| Material | $E_g$ (eV) |
|---|---|
| iridium diphosphide (IrP₂) | 1.1 |
| silicon phosphide (SiP) | 1.71 |
| Sn₃PO₅F | 3.62 |
| boron subphosphide | 3.3 |
| magnesium phosphide (Mg₃P₂) | 1.6 |
| PdPAs | 0.45 |